Table 7. Bandgap of some solids
Material	E_g (eV)
NaInS1.5Se0.5	2.89
In₂Se₃ (R3m)	1.35
Li₂In₂SiSe₆	2.54
LaFS0.25Se0.75	2.28
PbTe0.55Se0.35S0.1	0.32
bismuth selenide (Bi₂Se₃)	0.27